Band gap
- GeLaPt: 0 eV
- EuNiGe3: 0 eV